Pb0.67La0.22TiO3 is a wide-gap material. Its bandgap is 3.26 eV.

The accepted value for the bandgap of Tl4PbI6 is approximately 2.35 eV.